Band-gap energy
- CuTaN2: 1.5 eV
- CuNbN2: 1.3 eV
- Cs5Cu3Cl6I2: 3.74 eV
- CsCuBr3: 1.8 eV
- CuInSnSe4: 0.71 eV
- CuBS2: 3.61 eV
- CuInSe2: 1.02 eV
- Cu2MnSnSe4: 0.88 eV
- Cu0.65Ga0.615Ge0.375S2: 2.36 eV
- Y0.667Cu3Ti4O12: 1.8 eV